Table 3. Gap of some solids
Material	$E_g$ (eV)
LaBS₃	3.18
BaAlBO₃F₂	7.52